Measured properties

Ca0.98Mg0.02TiO3 (Pnma, UV-vis, 295 K) by measurement -> band gap 3.44 eV